| Compound | Eg (eV) |
|---|---|
| UB2C | 0 |
| UGa3 | 0 |
| U3Au3Sn4 | 0 |
| UPt3 | 0 |
| UPtGa | 0 |
| U3F12(H2O) | 3.8 |
| UPdIn | 0 |
| U3Ni3Sn4 | 0 |
| UIn3 | 0 |
| UCoSn | 0 |